PbI2
Band gap: 2.32 eV

Hg3Te2I2
Band gap: 1.93 eV

Pb2.8SBr1.8I1.9
Band gap: 2.29 eV

Co(IO3)2
Band gap: 3.7 eV

Mo6I2S6
Band gap: 0 eV

GeI2
Band gap: 2.59 eV